The band gap is 2.25 eV for Al0.25Ga0.25In0.5P and 3.65 eV for Li5AlSe4.